Take the band gap of Cs4HgSe4HO0.5 to be about 1.7 eV.

Cd0.2945Hg0.7055Te exhibits a band gap of about 0.22 eV.

Hg3Te2Br2 is characterized by a band gap of 2.7 eV.

Consider Hg7InS6Cl5, which has a band gap of approximately 2.54 eV.